With a gap of around 3.34 eV, Pr3WO6Cl3 is a wide-gap material. What is the gap of Pr2Rh3Ge5? It has none, as it is a metal. What is the gap of praseodymium scandate? It is around 4.74 eV. PrMnO3 is characterized by a gap of approximately 1.0 eV.